## Ni (Fm-3m): Initial slope of the absolute saturation moment of fcc Ni-Sb solid solutions with Sb content: change in total moment per Sb atom substituted for Ni, in the dilute limit (negative means the moment falls)
Experimental results
value: -3.6 muB per Sb atom